{"formula": "EuAuSb (P63/mmc, along c, from the magnetic susceptibility, on a single crystal)", "source": "measured", "Curie-Weiss temperature [K]": -3.9}
{"formula": "Ba2NaOsO6 (Fm-3m)", "source": "measured", "Curie-Weiss temperature [K]": -10}